Calcium titanium trioxide is characterized by a band gap of 3.5 eV.

The band gap of yttrium titanium oxysulfide (Y2Ti2O5S2) (1.9 eV) is narrower than that of ferrous orthotitanate (Fe2TiO4) (2.12 eV).

Ti2Te2P has a band gap of 0 eV. It is a metal.

The band gap in zinc metatitanate (ZnTiO3) amounts to 3.1 eV.

Ti2In5 has a band gap of 0 eV. It is a metal.

ThSO ($E_g$ = 2.22 eV) is a semiconductor.

Ir2Th is metallic, so its band gap is 0 eV.

ThGa4Co has no band gap: it is a metal.

K2Cu2ThS4 has a 2.17 eV band gap.